Energy gap
- Sr₂InO₃CuSe: 1.88 eV
- Ba0.35Sr0.65Si2: 1.15 eV
- SrTiN₂: 1.63 eV
- Sr₃V₂O₈: 3.75 eV
- Sr0.95La0.05TiO3: 3.02 eV
- K₂SrTa₂O₇: 3.8 eV